Going from Li2BaSiSe4 to BaCrO4, the bandgap rises from 2.47 eV to 2.63 eV. Ba0.4Sr0.6Nb2O6 has a bandgap of approximately 3.35 eV. Take the bandgap of Ba2DySbO6 to be around 4.52 eV.